Table 5. Gap of some solids
Material	$E_g$ (eV)
GaP0.2As0.8	1.65
As2Se3	2.1
NdOs4As12	0
In0.99Ga0.01As	0.41
KSnAs	0.65
RbZn4As3	0.58